{"formula": "ZnTe (F-43m): Quadratic pressure coefficient (the P^2 term) of the direct band gap E0 of zinc-blende ZnTe at room temperature. Negative means the gap widens sublinearly under hydrostatic compression: -0.0028 eV/GPa^2 in the fit E0 = 2.27 eV + 0.104 P - 0.0028 P^2 (P in GPa) up to the transition at 9.4 GPa", "source": "experimental", "value [10^-4 eV/GPa^2]": -28}